PdSSe
Band gap: 0.65 eV

Bi1.5Sb0.5Te1.7Se1.3
Band gap: 0.24 eV